Mg2GeSe4 is known to have a bandgap of around 2.02 eV.

MgAl has no bandgap: it is a metal.

Mg(ScSe2)2 exhibits a bandgap of around 2.3 eV.

MgB2 has a bandgap of 0 eV. It is a metal.

Mg2In has no bandgap: it is a metal.

Consider LiMgP0.83V0.17O4, which has a bandgap of 3.9 eV.